With a bandgap of 3.05 eV, CeClO is a wide-gap material. With a bandgap of 2.5 eV, CsTl0.9Cl3 is a semiconductor. Cobalt dichloride (CoCl2) is known to have a bandgap of 3.35 eV. For cesium hexachlorouranate(IV), Eg = 3.17 eV. Nickelous chloride has a wider bandgap (4.7 eV) than Cs2SnCl2.68Br3.32 (3.55 eV).